E_g(yttrium oxyorthosilicate) = 6.69 eV.

YRuB2 is metallic, so its band gap is 0 eV.

E_g(KYGeS4) = 3.15 eV.

Yttrium(III) oxide (Y2O3) is an insulator with a band gap of 5.6 eV.

Yttrium(III) phosphide (YP) possesses a band gap of 1.0 eV.

For yttrium aluminum garnet (Y3Al5O12), the band gap is approximately 6.5 eV.